What is the bandgap of Zr2Ru3Si4? It has none, as it is a metal. PrRu4Sb12 is a metal, with no bandgap. CeRu4As12 exhibits a bandgap of 0.1 eV. LaRu2 is metallic, so its bandgap is 0 eV. For LaRu3Si2, the bandgap is zero. VRu has no bandgap: it is a metal. ZrRuSi is a metallic conductor, and has no bandgap. Ge13Lu3Ru4 is a metal ($E_g$ = 0 eV). The bandgap in YRuO3 amounts to 0.07 eV. The bandgap of EuRu4Sb12 is 0 eV, as it is metallic.